What is the band gap of AgBiTe2? It is around 0.3 eV.

It takes 1.34 eV to lift an electron across the band gap of LiCu3TiTe4.

Ge8Sb2Te11 is known to have a band gap of around 0.58 eV.

For AgTe, E_g = 0.73 eV.